Band gap
- Cu₃SbSe₄: 0.31 eV
- SbNbO₄: 3.1 eV
- Na(FeSb₃)₄: 0 eV
- NaSbO₃: 3.6 eV